Band gap
- CuSCN: 3.5 eV
- Sr₂GaSbO₆: 3.83 eV